CdI₂
Band gap: 3.5 eV

AuTeI
Band gap: 0.9 eV

CuI
Band gap: 3.0 eV

BiOIO₃
Band gap: 3.2 eV

Ce₃I(SiS₄)₂
Band gap: 2.92 eV

BiBr0.5I0.5
Band gap: 0.1 eV

Hg₃S₂I₂
Band gap: 2.25 eV

AgI (wurtzite)
Band gap: 3.0 eV

Ga(IO₃)₃
Band gap: 3.94 eV

Cs₃Bi₂I₆Br₃
Band gap: 2.05 eV